The band gap is 3.9 eV in K2ZnS2, against 1.65 eV in europium sulphide. P2Pd3S8 has a 2.12 eV band gap. The band gap of tantalum nickel sulfide (0.27 eV) is narrower than that of Ga4SnS7 (3.1 eV). The accepted value for the band gap of calcium indium sulfide is around 1.98 eV.